Band gap
- cesium sodium iron chloride (Cs₂NaFeCl₆): 2.07 eV
- iron vanadate: 2.1 eV
- La(FeP)₂: 0 eV
- FeTi: 0 eV